| Crystal | Bandgap (eV) |
|---|---|
| Eu | 0 |
| EuAuIn | 0 |
| Cu2EuGeSe4 | 1.74 |
| Ga0.999Eu0.001N | 3.39 |
| EuAgSeF | 2.11 |
| EuRhIn | 0 |
| EuH2 | 1.85 |
| CsEuCl3 | 2.91 |
| Eu(CdP)2 | 1.23 |
| Eu(MgBi)2 | 0.3 |